Another example is Ba1.9Eu0.1MgSi2O7, with a forbidden gap of approximately 6.89 eV. The forbidden gap of BaGa2SnSe6 is around 1.95 eV. The accepted value for the forbidden gap of CuBaSiTe3 is around 1.65 eV. For BaPtSi3, the forbidden gap is zero.